Laboratory data

[measured] TePb (Fm-3m): Increase of the band gap of Pb1-xMnxTe per 1 mol% MnTe (1% of Pb replaced by Mn), upper end of the reported range of 38 to 48; positive means the gap widens: value = 48 meV per mol% MnTe